compound, source, value [K]
"Ru (P63/mmc, film): Superconducting transition temperature of a Ru/Ir superlattice with a period (one Ru plus one Ir layer) of 41 angstrom; the Ru and Ir layers are not stated to be equally thick", experimental, 0.19
"EuO (Fm-3m): Ferromagnetic Curie temperature of EuO under hydrostatic compression of about 20 GPa (not uniaxial stress), raised from 69 K at ambient pressure", experimental, 200
"LaAlO3 (R-3c, powder): Temperature of the first-order structural transition from orthorhombic Pbnm (stable below) to rhombohedral R-3c (stable above) at the Ga end of LaAl1-xGaxO3 (x = 1, all Al replaced by Ga)", experimental, 430.1
"CrGeTe3 (R-3, film, 2 layers): Ferromagnetic Curie temperature of a two-layer sheet (approximate), against about 65 K in the bulk", experimental, 35
"Ga2FeS4 (P-3m1, powder): Curie-Weiss temperature of polycrystalline FeGa2S4; negative means that the net Fe-Fe exchange is antiferromagnetic, so parallel spins are unfavourable", experimental, -158
Mn2AlB2 (Cmmm): Néel temperature (antiferromagnetic order) with 26% of the Mn replaced by Fe, experimental, 350
"LaCrO3 (Pnma, powder): Néel temperature (canted G-type antiferromagnetic order of Cr) of LaCrO3-xNx with x = 0.21 N in place of O, down from 293 K at x = 0", experimental, 283
"Eu(CoP)2 (I4/mmm, powder): Neel temperature of the antiferromagnetic (presumably helical) order of Eu in EuCo2P2 with 25% of Co replaced by Ni, down from 67.9 K undoped", experimental, 58.35